Experimental results

compound & method & band gap [eV] \\
\hline
Cs2AgBi0.8Sb0.2Br6 (Fm-3m, film, photothermal deflection spectroscopy) & experiment & 2.2 \\
Bi2Se3 (R-3m, film, optical absorption) & experiment & 0.24 \\
Sr2CdGe2S6O (P-421m, powder, diffuse reflectance, 295 K) & experiment & 3.13 \\
Fe2O3 (R-3c, powder, hematite (corundum type), diffuse reflectance UV-vis-NIR, 300 K) & experiment & 2.15 \\
TiCdO3 (R-3, film, 125.07 nm, UV-Vis transmission) & experiment & 3.98 \\
Hf0.98Fe0.02S2 (P-3m1, doped, 1T, CdI2-type, optical absorption, 300 K) & experiment & 2.08 \\
Ti0.99Bi0.01O2 (I41/amd, diffuse reflectance edge) & experiment & 2.82 \\
CdS (F-43m, film, cubic (zincblende), photoacoustic spectroscopy) & experiment & 2.42 \\
CrSb2 (Pnnm, activated resistivity) & experiment & 0.1 \\
AlN (P63mc, 7 K) & experiment & 6.19 \\
Nb2SnO6 (C2/c, nanostructure, 3 nm) & experiment & 2.43 \\
Cu2SiS3 (Cc, powder) & experiment & 2.56 \\
GeSe (Pnma, optical absorption) & experiment & 1.0 \\
CsPbCO3F (P-6m2) & experiment & 4.15 \\
SnS1.2Se0.8 (P-3m1, piezoreflectance, 300 K) & experiment & 1.71 \\
Ni0.94Fe0.06O (Fm-3m, film, optical transmission) & experiment & 3.42 \\
TbCrO3 (Pnma, powder, UV-Vis diffuse reflectance) & experiment & 3.27 \\
SrSnO3 (Pnma, film, 340 nm, optical transmittance) & experiment & 4.57 \\
GaN (P63mc, wurtzite, optical) & experiment & 3.4 \\
ZrNiSn (F-43m, half-Heusler, optical reflectivity with Kramers-Kronig analysis) & experiment & 0.45 \\
Pb0.94Sn0.06Se0.94Te0.06 (Fm-3m, rocksalt solid solution, optical absorption, 82 K) & experiment & 0.16 \\
ZnSb (Pbca, infrared absorption, 295 K) & experiment & 0.51 \\
In2FeS4 (Fd-3m, optical transmission, 20 K) & experiment & 1.46 \\
TiCoO3 (R-3, powder, diffuse reflectance) & experiment & 2.88 \\
SnS1.66Se0.34 (P-3m1, CdI2-type hexagonal, UV-vis-NIR absorption) & experiment & 1.92 \\
KClO3 (P21/m, reflection and photoemission yield spectra (Vorobeva 1989)) & experiment & 8.0 \\
TiSe2 (P-3m1, 1T, undistorted normal state, ARPES, 300 K) & experiment & 0.07 \\
Cu2Sn0.5Si0.5S3 (Cc) & experiment & 1.4 \\
Ge(Bi3O5)4 (I23) & experiment & 3.2 \\
AgAlS2 (I-42d, thermoreflectance, 300 K) & experiment & 3.19 \\
CsHfCuS3 (Cmcm, powder, diffuse reflectance) & experiment & 1.7 \\
Ba3Sc2Cu2S2O5 (I4/mmm, powder, diffuse reflectance) & experiment & 3.27 \\